The conduction band of Tl4PbSe3 lies 0.34 eV above its valence band. The band gap is 3.04 eV in Cs2PbI2Cl2, against 0.28 eV in Pb0.94Ge0.06Se. Lead(II) telluride is a narrow-gap material. Its band gap is 0.31 eV.